Eg(cesium tribromocuprate(II) (CsCuBr3)) = 1.8 eV.

With a band gap of around 1.7 eV, YBa2Cu3O6 is a semiconductor.

Samarium cuprate (Sm2CuO4) has a 1.2 eV band gap.

With a band gap of 4.17 eV, cuprous azide is a wide-gap material.

Dicopper antimonide (Cu2Sb) is a metal (Eg = 0 eV).

Copper magnesium tin sulfide and Cu3HoS3 have band gaps of 1.6 and 1.65 eV, respectively.

UAuCu4 is metallic, so its band gap is 0 eV.

The band gap of CuIn0.88Ga0.12Se2 (1.02 eV) is narrower than that of EuErCuS3 (1.93 eV).